Reported measurements

| composition | unit cell, experimental |
|---|---|
| C32H22CuN8O4S4 (P1, 293 K) | 11.68 Å³ per atom |
| Mg0.5Co0.5FeBO4 (Pnma, orthorhombic warwickite, b, setting, 296 K) | b = 9.39 Å |
| H2C5N2F4 (P21/c, 296 K) | 11.61 Å³ per atom |
| Pd0.83Sn0.17 (Fm-3m) | a = 3.941 Å |
| TmHSO5 (P21/c, 100 K) | 10.72 Å³ per atom |
| EuAl2.72Ga1.28 (I4/mmm, 90 K) | a = 4.343 Å, c = 11.018 Å |
| YbCeS3 (Pnma, 193 K) | a = 16.368 Å, b = 3.956 Å, c = 21.058 Å, 22.73 Å³ per atom |
| Li2H7C4O6 (P-1, 295 K) | 9.23 Å³ per atom |
| C28H16N4O2S2 (P-1, 298 K) | a = 8.693 Å, b = 9.371 Å, c = 7.302 Å |
| ZnPtF6 (R-3) | a = 4.98 Å, c = 13.82 Å, 12.37 Å³ per atom |
| MnTl2SnTe4 (I-42m, 175 K) | a = 8.45 Å, c = 7.108 Å, 31.72 Å³ per atom |
| Ti0.8Si0.2N (Fm-3m, film) | a = 4.18 Å |
| Cs2WBr6 (Fm-3m) | a = 10.733 Å, 34.34 Å³ per atom |
| YTi2Ga4 (I4/mmm) | a = 6.712 Å, c = 5.484 Å, 17.65 Å³ per atom |
| Mn2P (P-62m, powder) | a = 6.081 Å, c = 3.46 Å |
| C6H11NO2 (P-1, 293 K) | a = 5.123 Å, b = 6.374 Å, c = 10.931 Å |